Sodium beta-alumina (NaAl11O17) possesses a forbidden gap of approximately 6.0 eV.

Titanium nitride is a metal (Eg = 0 eV).

The valence and conduction bands of Zn0.9Ge0.9Ga0.2N2 are separated by about 3.05 eV.

The valence and conduction bands of manganese germanium nitride are separated by 2.5 eV.

KTaN2 is characterized by a forbidden gap of approximately 2.5 eV.

Consider BaNbO2N, which has a forbidden gap of approximately 1.7 eV.